K2TiCu2S4 (Eg = 2.04 eV) is a semiconductor. Ti2Nb has no band gap: it is a metal. Ti3Sb has a band gap of 0 eV. It is a metal. For titanium monoaluminide, the band gap is zero.